Another example is GaN, with a band gap of 3.4 eV. The valence and conduction bands of Al0.25Ga0.25In0.5P are separated by approximately 2.25 eV. CeAl2Ga2 is metallic, so its band gap is 0 eV. The band gap of GaP (2.26 eV) is narrower than that of Er3GaS6 (3.08 eV). With a band gap of approximately 0.54 eV, In0.82Ga0.18As is a semiconductor.